The energy gap is 2.53 eV for CsPbBr1.8Cl1.2, 1.13 eV for PbSb2S4, 3.71 eV for H4Pb3C4Br4O4 and 4.25 eV for Pb2MoO5.